Band-gap energy
- Ge₃₈Sb₈I₈: 1.16 eV
- Nb₃Se₁₂I: 0.2 eV